CeMg2Cu9 is metallic, so its band gap is 0 eV.

Ce2Zn17 is a metallic conductor, and has no band gap.